The forbidden gap is 2.59 eV in germanium diiodide (GeI2), against 1.02 eV in cesium hexaiodotitanate (Cs2TiI6).

What is the forbidden gap of holmium(III) sulfide? It is around 2.58 eV.

The forbidden gap in holmium orthoniobate amounts to approximately 4.93 eV.